Calcium gallium sulfide (CaGa₂S₄) has a 4.2 eV band gap. ThSO and AgLa₃GeS₇ have band gaps of 2.22 and 2.5 eV, respectively. The conduction band of RuS1.92 lies 1.29 eV above its valence band. For lutetium sulfide (Lu₂S₃), the band gap is approximately 3.18 eV. NiNb₃S₆ is a metal ($E_g$ = 0 eV). Consider BaMnSnS₄, which has a band gap of 1.9 eV. Consider PbS0.5Se0.5, which has a band gap of around 0.33 eV. What is the band gap of Li₂SrGeS₄? It is approximately 3.75 eV. The band gap of BaHf0.64Zr0.36S3 is around 1.96 eV.